Band gap
- CsCuBr3: 1.8 eV
- SrIBr: 5.7 eV
- BiSBr: 1.88 eV
- Cs2SnCl2.68Br3.32: 3.55 eV
- PbSbO2Br: 2.67 eV
- Cs2SnCl5.77Br0.23: 4.63 eV
- Cs3Bi1.34Sb0.66Br9: 2.49 eV
- LaBr3: 5.3 eV
- MgBr2: 8.2 eV
- KBr: 7.4 eV